Reported measurements

Experiment gives Zn0.9897Sn0.0103O (P63mc, nanostructure, UV-vis absorption, 295 K) a band gap of 3.15 eV.
Experiment gives AgHgAsS3 (Cc, powder) a band gap of 1.9 eV.